Laboratory data

composition & method & mean speed of sound [km/s] \\
\hline
SmS (Fm-3m) & experiment & 2.8 \\
GaN (P63mc) & experiment & 4.9 \\
Ca3Al2Si3O12 (Ia-3d) & experiment & 6 \\
CoSb3 (Im-3) & experiment & 2.9 \\
FeGe (P6/mmm, powder, 298 K) & experiment & 3.1 \\
CoCu2SnS2Se2 (I-42m, 97% dense, 295 K) & experiment & 2.5 \\
PbGa6Te10 (P3221, polycrystal) & experiment & 1.8 \\